The conduction band of rubidium iodate (RbIO3) lies 4.0 eV above its valence band.

Another example is RbBiS2, with a band gap of approximately 1.36 eV.

The accepted value for the band gap of Rb2AgPS4 is around 2.6 eV.

Consider Rb6Ta4S25, which has a band gap of approximately 2.35 eV.

The conduction band of RbNdTa2O7 lies 4.54 eV above its valence band.

The band gap of Rb2Au2Cd2S4 is 2.81 eV.